Laboratory data

- NaI (Fm-3m, powder, at 589 nm): refractive index (measured) 1.774
- NaClO4 (Cmcm, powder, at 589 nm, greatest principal value): refractive index (measured) 1.472
- PbF2 (Fm-3m, at 632.8 nm, 293 K): refractive index (measured) 1.7611
- Li2SO5H2 (P21, powder, at 589 nm, middle principal value): refractive index (measured) 1.477
- AgCl (Fm-3m, at 589.3 nm): refractive index (measured) 2.071
- SiC (F-43m, 300 K): refractive index (measured) 2.5538
- KAlSiO4 (P63, at 589 nm, in the basal plane): refractive index (measured) 1.542
- BaCr0.93S0.07O4 (Pnma, at 589 nm, least principal value): refractive index (measured) 1.952
- CaSi2(BO4)2 (Pnma, at 589 nm, middle principal value): refractive index (measured) 1.635
- Pb2SO5 (C2/m, along b): refractive index (measured) 2.007
- SrLaAlO4 (I4/mmm, at 488 nm, in the basal plane): refractive index (measured) 1.9754
- MgO2H2 (P-3m1, powder, at 589 nm, along c): refractive index (measured) 1.581